ScV0.2P0.8O4
Band gap: 4.18 eV

ScAu
Band gap: 0 eV